Laboratory data

composition, source, value [muB per formula unit]
"FePd (P4/mmm, film, 44 nm): Net ferromagnetic moment per FePd formula unit of a partly ordered L1_0 film (order parameter 0.70), from the magnetization of the whole stack including its Pd buffer; uncertainty 0.2; not stated to be a low-temperature value (the reported hysteresis loops are at 300 K)", experimental, 3.2
"CeTe2 (P4/nmm, along c, 2 K): Saturation moment per formula unit (one Ce) of CeTe2-x with Te vacancies, x = 0.15-0.18, at 2 K in a field of about 0.2 T along c (field-induced ferromagnetic state); the total moment, not the change per vacancy", experimental, 1.06